Reported measurements

| composition | unit cell, experimental |
|---|---|
| NdCoO3 (Pnma, powder, 300 K) | a = 5.33 Å, b = 7.55 Å, c = 5.35 Å |
| NaDyO2 (Fm-3m) | a = 4.8 Å |
| NH22SnB11C5 (P-1, 150 K) | 9.3 Å³ per atom |
| Na3MoNO3 (Pmn21) | a = 7.25 Å, b = 6.25 Å, c = 5.64 Å, 16.0 Å³ per atom |
| Sr2NiMoO6 (I4/m) | a = 5.55 Å, c = 7.9 Å, 12.2 Å³ per atom |
| C3H6N2S (P21/c, 120 K) | b = 14.83 Å |
| V0.4Ti0.6O2 (P42/mnm) | a = 4.57 Å |
| MgS (Fm-3m, powder) | a = 5.21 Å |
| KGdP4O12 (P21) | 13.4 Å³ per atom |
| Tm3Ru2In4 (P-6, powder) | a = 7.99 Å, c = 3.56 Å |
| LiNiPO4 (Pnma, olivine, orthorhombic, Pnma setting, 300 K) | a = 10.03 Å, b = 5.85 Å, c = 4.68 Å |
| B2C24OF20 (P-1, 150 K) | 12.6 Å³ per atom |
| CsGaSe3 (P21/c, powder, 293 K) | c = 6.71 Å |
| Eu3RuO7 (Cmcm, 294 K) | a = 10.69 Å, b = 7.31 Å, c = 7.41 Å, 13.2 Å³ per atom |
| CeRu2PC (Cmcm) | a = 3.89 Å |
| TaSe1.65Te0.35 (R3m, 3-layer polytype) | a = 3.46 Å, c = 19.59 Å |